Values from experiment

formula & method & unit cell \\
\hline
Mg2PtO4 (Fd-3m) & experiment & a = 8.521 Å \\
Ti5Fe4Ni (Pm-3m) & experiment & a = 2.987 Å \\
YCoB5O10 (P21/c) & experiment & 8.93 Å³ per atom \\
CoH3CPO4 (Pna21) & experiment & a = 17.413 Å, b = 4.786 Å, c = 5.664 Å, 11.80 Å³ per atom \\
CaVO3 (Pnma) & experiment & b = 7.521 Å \\
La0.9Pb0.1MnO3 (R-3c) & experiment & c = 13.293 Å \\
FeP2NO7 (P21/c, 300 K) & experiment & 13.61 Å³ per atom \\
LaGaBi2 (P6/mmm, 295 K) & experiment & a = 13.548 Å, c = 4.394 Å, 29.10 Å³ per atom \\